$E_g$(distrontium divanadate) = 2.97 eV. V0.3333TiS2 has a bandgap of 0 eV. It is a metal. RbV₃Sb₅ is a metal, with no bandgap. Consider ytterbium orthovanadate (YbVO₄), which has a bandgap of 3.79 eV. For vanadium diboride (VB₂), the bandgap is zero. Consider vanadia (V₂O₅), which has a bandgap of 2.24 eV.